Ba2LaBiO6 has a wider energy gap (1.6 eV) than Ba2Cr4GeSe10 (0.64 eV).